It takes 3.5 eV to lift an electron across the gap of CsZn0.25W1.75O6.

BaZnSnSe4 and zinc antimonate have gaps of 1.88 and 3.38 eV, respectively.

The gap in LaZnAsO amounts to around 1.5 eV.

CsYbZnS3 is a semiconductor whose gap is 2.61 eV.

CuAgZnSnS4's gap is 1.4 eV.

The gap of YbZnSn is 0 eV, as it is metallic.

Consider ZnGa6Pb5S15, which has a gap of around 2.32 eV.

For Mn0.55Zn0.45GeN2, Eg = 2.6 eV.

Ni3ZnN is a metal, with no gap.